Uranium tetraboride (UB4) is a metallic conductor, and has no band gap.

What is the band gap of uranium mononitride (UN)? It has none, as it is a metal.

InRh2U2 is a metal (E_g = 0 eV).

What is the band gap of uranium dialuminide? It has none, as it is a metal.

What is the band gap of UPt3? It has none, as it is a metal.

UFe2Ge2 has no band gap: it is a metal.

The conduction band of U3Ni3Sb4 lies about 0.27 eV above its valence band.

U3Ir is a metallic conductor, and has no band gap.

As4U3 is a metallic conductor, and has no band gap.

U3Bi4Ni3 has a 0.1 eV band gap.